$E_g$(EuNbO4) = 4.73 eV. For Ba2ZnCu2(SeO)2, $E_g$ = 2.22 eV. For LiNb0.25Ta0.75O3, the band gap is around 4.18 eV. The valence and conduction bands of Zn0.9Ga0.1N0.1O0.9 are separated by around 2.82 eV. The band gap in Ca2SnO4 amounts to 5.05 eV. Li2B4O7 is known to have a band gap of 10.1 eV.